The gap of CeIn₃ is 0 eV, as it is metallic.

Eg(AgIn₅Se₈) = 1.1 eV.

Going from Ir₆In₃₂S₂₁ to Al0.66In1.34Se3, the gap rises from 1.48 eV to 2.2 eV.